HoFe0.5Cr0.5O3
Gap: 1.94 eV

NaFe(WO₄)₂
Gap: 2.3 eV

calcium metatantalate (CaTa₂O₆)
Gap: 4.0 eV

Zn₃Ta₂O₈
Gap: 4.5 eV